| Material | Band-gap energy (eV) |
|---|---|
| NiO | 3.85 |
| Ni3V2O8 | 2.29 |
| UNiGa | 0 |
| La2NiGe3 | 0 |
| Ba2NiWO6 | 3.2 |
| FeNi2Se4 | 0 |